Reported measurements

ZnCr2O4 (Fd-3m, powder, cubic spinel, 300 K) was studied experimentally, and its unit cell equals a = 8.32 Å.
As measured, Nb0.4Ta0.6S2 (R3m, 3-layer polytype) is found to have a unit cell of a = 3.34 Å, c = 17.86 Å.
KBiF6 (P-4c2) was studied experimentally, and its unit cell equals a = 5.25 Å, c = 10.07 Å, 17.3 Å³ per atom.
Ti0.425Zr0.575O2 (Pbcn) was studied experimentally, and its unit cell equals a = 4.85 Å, b = 5.46 Å, c = 5.05 Å.
NdTiFe11 (I4/mmm) was studied experimentally, and its unit cell equals a = 8.58 Å.
As measured, Dy2FeAl3 (Fd-3m) is found to have a unit cell of a = 7.71 Å.
NiSi (Pmmn, powder) was studied experimentally, and its unit cell equals c = 4.7 Å.
GaPH11C2N2O3F3 (P212121, 298 K) was studied experimentally, and its unit cell equals a = 6.36 Å, b = 9.42 Å, c = 12.97 Å, 8.4 Å³ per atom.
As measured, FeTi2S4 (C2/m) is found to have a unit cell of c = 5.93 Å.
La3SbO7 (Cmcm, powder) was studied experimentally, and its unit cell equals a = 11.13 Å.
Zr5Ge3 (P63/mcm, powder, hexagonal Mn5Si3-type) was studied experimentally, and its unit cell equals a = 8.05 Å, c = 5.61 Å.
FeGeO3 (C2/c) was studied experimentally, and its unit cell equals 11.4 Å³ per atom.
PbF4 (I4/mmm, powder) was studied experimentally, and its unit cell equals a = 4.25 Å.
As measured, CeTi2O6 (C2/c) is found to have a unit cell of 12.3 Å³ per atom.
GeBi2Te4 (R-3m, 295 K) was studied experimentally, and its unit cell equals a = 4.32 Å, c = 41.13 Å.
BaMg2Sb2 (P-3m1) was studied experimentally, and its unit cell equals a = 4.77 Å, c = 8.1 Å.
CuInSSe (I-42d, nanostructure) was studied experimentally, and its unit cell equals a = 5.67 Å, c = 11.32 Å.
As measured, EuRhIn (Pnma) is found to have a unit cell of c = 8.46 Å.
AgYSiS4 (P21/c, 298 K) was studied experimentally, and its unit cell equals c = 6.56 Å.
As measured, Sm3GaFeS7 (P63, 293 K) is found to have a unit cell of a = 9.79 Å, c = 6.1 Å, 21.1 Å³ per atom.
As measured, Ge3N4 (P63/m, powder) is found to have a unit cell of a = 8.04 Å, c = 3.07 Å.
As measured, MoTe2 (P21/m, 1T' monoclinic, 300 K) is found to have a unit cell of a = 6.32 Å, b = 3.47 Å, c = 13.86 Å.
As measured, InBi (P4/nmm, 300 K) is found to have a unit cell of a = 5.01 Å, c = 4.78 Å.
Rb3BaBiP4O14 (P21, 273 K) was studied experimentally, and its unit cell equals 16.8 Å³ per atom.